Some typical values of the energy gap are 2.35 eV for Eu2ZnGe2S6O and 0.61 eV for Ge0.946Sn0.054.